Laboratory data

Measurements on WS2 (P63/mmc, nanostructure, 3 layers) yield an in-plane stiffness of 489.4 N/m.